UPd2Al3 has an energy gap of 0 eV. It is a metal.

CaPd2Bi2 is a metal, with no energy gap.

Pd2SnTm has an energy gap of 0 eV. It is a metal.

Pd3Bi2Se2 is metallic, so its energy gap is 0 eV.

Pd4Se is a metallic conductor, and has no energy gap.

What is the energy gap of CePd5Al2? It has none, as it is a metal.